Table 3. Bandgap of some solids
Material	Eg (eV)
UPt4Ir	0
PtSbS	0